What is the band gap of niobium-tin (Nb3Sn)? It has none, as it is a metal. Lithium orthothiostannate (Li4SnS4) has a wider band gap (3.54 eV) than CuGaSnSe4 (1.42 eV). For lead tin tetrafluoride (PbSnF4), Eg = 3.5 eV. Going from ZnCu1.6Ag0.4SnSe4 to SnS1.76Se0.24, the band gap rises from 0.95 eV to 1.95 eV. The band gap in magnesium tin nitride amounts to 2.3 eV. Niobium tin carbide (Nb2SnC) is a metallic conductor, and has no band gap. The accepted value for the band gap of BaZr0.8Sn0.2O3 is about 4.5 eV. It takes 2.72 eV to lift an electron across the band gap of Cs2Ag2SnS4.